Some typical values of the band gap are 1.15 eV for ZnGeAs₂, 0 eV for LaPd₂Ge₂, 2.29 eV for Pb₂GeS₄, 2.5 eV for AgLa₃GeS₇, 1.74 eV for Cu₂EuGeSe₄, 2.49 eV for Cu₂BaGeS₄, 0 eV for V₂GeC, 2.23 eV for GeSnS₃, 2.62 eV for Nd₄(GeS₄)₃ and 2.49 eV for Cu1.10Ga1.09Ge0.91S4.